Table 2. Band-gap energy of some solids
Material	$E_g$ (eV)
Ce2Ni3Si5	0
SrSi2O2N2	5.88
SmPt3Si	0
Si	1.12